For tetraindium tritelluride (In4Te3), the bandgap is 0.48 eV.

The conduction band of NaInS2 lies 2.3 eV above its valence band.

The accepted value for the bandgap of Bi2InNbO7 is 2.7 eV.

With a bandgap of 3.82 eV, Ga1.2In0.8O3 is a wide-gap material.

AISe (AgInSe2) (E_g = 1.23 eV) is a semiconductor.

The bandgap of Mg2In is 0 eV, as it is metallic.

With a bandgap of about 1.05 eV, CuCd2InSe4 is a semiconductor.

With a bandgap of 1.66 eV, Tl0.9In0.9Sn0.1Se2 is a semiconductor.

Ba5In4Bi5 has no bandgap: it is a metal.

The accepted value for the bandgap of In1.6Ga0.4HgSe4 is 1.69 eV.